Another example is GaSe, with a bandgap of approximately 2.05 eV. Na₂ZnSe₂'s bandgap is 2.9 eV.